ZnIn2Te4 has a band gap of 1.4 eV.

What is the band gap of BaTeO3 (P21/m)? It is 3.7 eV.

The valence and conduction bands of SbTeI are separated by about 1.28 eV.

Another example is SiSbTe3, with a band gap of 0.6 eV.

How wide is the band gap in CsZnPrTe3? It's 2.12 eV.

The accepted value for the band gap of CdTeO3 is about 3.9 eV.

NdTe2 is characterized by a band gap of about 0.48 eV.

What is the band gap of Bi3Te? It has none, as it is a metal.

Another example is CuTeI, with a band gap of approximately 1.4 eV.

K2ZnTe2 is characterized by a band gap of 3.0 eV.